| Crystal | Band gap (eV) |
|---|---|
| SrMnGe₂O₆ | 3.39 |
| TbO₂ | 2.0 |
| Sr₃GeOS₄ | 4.1 |
| Y₄Ti(SeO)₄ | 0.32 |
| Lu₂Si₂O₇ | 7.15 |
| SrGeO₃ (Pm-3m) | 2.7 |
| YZnAsO | 1.9 |
| Zn₂BHO₄ | 5.33 |
| Bi₂O₂(BO₂(OH)) | 2.85 |
| LaORuP | 0 |